Researchers measured Sn0.16TaSe2 (P63/mmc, 293 K) and found that its unit cell is a = 3.441 Å.
When BaZnGaF7 (P21/c, 295 K) is measured, the unit cell is 13.11 Å³ per atom.
When Cd0.39Zn0.61S (P63mc, 190 nm) is measured, the unit cell is a = 3.973 Å.
When Li2Mn(SO4)2 (P21/c, powder, 15 K) is measured, the unit cell is a = 4.981 Å, b = 8.314 Å, c = 8.838 Å.
Researchers measured Nb0.711Mn0.654Co1.635 (Fd-3m) and found that its unit cell is a = 6.748 Å.
When Y2TiNiO6 (Pnma, 293 K) is measured, the unit cell is c = 5.269 Å.
Researchers measured HfV2 (Fd-3m) and found that its unit cell is a = 7.387 Å, 16.80 Å³ per atom.
Researchers measured C24H12 (P21/c) and found that its unit cell is b = 4.69 Å.